It takes about 4.08 eV to lift an electron across the band gap of BaSrInO3F.

BiMn2O5 is a semiconductor whose band gap is about 1.2 eV.

For Ba3Sc2Ag2Se2O5, $E_g$ = 2.58 eV.

Na2HC3N3O3's band gap is 5.06 eV.

SrB4O7 has a band gap of approximately 10.33 eV.

The valence and conduction bands of KTa0.5Nb0.5O3 are separated by around 3.6 eV.

How wide is the band gap in Cu3O4V? It's around 1.17 eV.

LiVCuO4 and Nb2O5 have band gaps of 2.15 and 3.4 eV, respectively.

Take the band gap of CrO3 to be about 2.0 eV.